K(NiS)2 has no band gap: it is a metal. Consider barium nickel tungstate, which has a band gap of 3.2 eV. Take the band gap of HoNiSb to be approximately 0.15 eV. BaNi2P2 is a metal (E_g = 0 eV). U3Ni3Sb4 (E_g = 0.27 eV) is a narrow-gap material. How wide is the band gap in yttrium nickel manganite? It's 1.68 eV. For UNi2, the band gap is zero. UNiGa is a metal (E_g = 0 eV). Ni2MnGa has no band gap: it is a metal. With a band gap of approximately 2.45 eV, Rb1.56Ni0.78Ti7.22O16 is a semiconductor.